The energy gap of Ir3Si5Y2 is 0 eV, as it is metallic. Nb3Si has no energy gap: it is a metal. For YAl2Si2, the energy gap is zero. Li2BaSiSe4 is a semiconductor with an energy gap of 2.47 eV. Another example is FeSi4P4, with an energy gap of 1.18 eV. PrPt3Si is metallic, so its energy gap is 0 eV.